Reported measurements

compound & method & band gap [eV] \\
\hline
GaAs (F-43m, film, zinc blende, photoluminescence, 77 K) & experiment & 1.51 \\